The valence and conduction bands of CaGdAlO₄ are separated by around 4.5 eV. BaCo₂Al₉ is metallic, so its band gap is 0 eV.